Some typical values of the bandgap are 0 eV for CeAgSb2, 0 eV for LaSb2, 3.26 eV for SbO2 and 0 eV for BaFe4Sb12.